Reported measurements

- Tb2Te4O11 (C2/c): unit cell (lab-measured) 14.54 Å³ per atom
- Sb2S3 (Pnma, powder): unit cell (lab-measured) b = 3.829 Å
- BaCo10As6 (Pnma): unit cell (lab-measured) a = 16.405 Å, b = 6.858 Å, c = 8.955 Å, 14.82 Å³ per atom
- BiSbO4 (C2/c, powder): unit cell (lab-measured) b = 4.889 Å
- BaPrMn2O6 (P4/mmm, 295 K): unit cell (lab-measured) a = 3.889 Å, c = 7.732 Å
- AgBiS2 (Fm-3m, 298 K): unit cell (lab-measured) a = 5.648 Å
- Al0.74Zn0.26 (Fm-3m, 295 K): unit cell (lab-measured) a = 4.027 Å
- Bi2Ir2O7 (Fd-3m, powder, pyrochlore): unit cell (lab-measured) a = 10.331 Å
- NdAlO3 (R-3c, powder): unit cell (lab-measured) a = 5.321 Å, c = 12.916 Å
- TbNiGe (Pnma, powder, 35 K): unit cell (lab-measured) a = 6.95 Å, b = 4.231 Å, c = 7.281 Å
- CsU2P4O16 (C2/c, 100 K): unit cell (lab-measured) 14.56 Å³ per atom
- Ca3AsN (Pnma, powder): unit cell (lab-measured) a = 6.72 Å, b = 9.534 Å, c = 6.725 Å
- BaFe2As1.42P0.58 (I4/mmm, 10 K): unit cell (lab-measured) c = 12.752 Å
- SrTa4O11 (P6322, 295 K): unit cell (lab-measured) a = 6.254 Å, c = 12.332 Å, 13.05 Å³ per atom
- Pr3Si2Cl3O7 (P21): unit cell (lab-measured) 15.72 Å³ per atom
- Yb2Te4SO14 (P-1, 100 K): unit cell (lab-measured) 13.84 Å³ per atom
- BaSn0.9Sb0.1O3 (Pm-3m): unit cell (lab-measured) a = 4.13 Å
- InP3O9 (Cc): unit cell (lab-measured) 13.12 Å³ per atom
- NbSbO4 (Pna21): unit cell (lab-measured) a = 5.557 Å, b = 4.932 Å, c = 11.795 Å, 13.47 Å³ per atom
- Nb0.8Ta0.2S2 (P63/mmc): unit cell (lab-measured) a = 3.322 Å, c = 12.09 Å
- CeAlPd (P-62m, powder, 300 K): unit cell (lab-measured) a = 7.217 Å, c = 4.231 Å
- K2Ag4Se3 (C2/m): unit cell (lab-measured) 24.69 Å³ per atom
- TbAsRuO (P4/nmm, 295 K): unit cell (lab-measured) a = 4.025 Å, c = 8.071 Å, 16.35 Å³ per atom
- Al13Si5H18ClO38 (F-43m): unit cell (lab-measured) a = 13.87 Å, 8.89 Å³ per atom